The accepted value for the band gap of NiCr2O4 is 1.8 eV.

Cr2O3 exhibits a band gap of 3.4 eV.

CrTa3S6 is metallic, so its band gap is 0 eV.

What is the band gap of CrAsRh? It has none, as it is a metal.

Cr5Si3 is a metal (E_g = 0 eV).

For Cr5Ru3, the band gap is zero.

Cr3Ge has no band gap: it is a metal.

For CrB, the band gap is zero.

For CdCr2Se4, E_g = 1.3 eV.

The valence and conduction bands of ErCrO3 are separated by around 3.28 eV.